Band gap
- Cs2BiAgCl6: 2.77 eV
- BiPO4 (P21/c): 3.85 eV
- LiBiO3: 1.63 eV
- BaBiSe3: 0.9 eV